Values from experiment

compound & method & band gap [eV] \\
\hline
Cu2NiSnSe4 (I-4, powder, diffuse reflectance) & experiment & 1.1 \\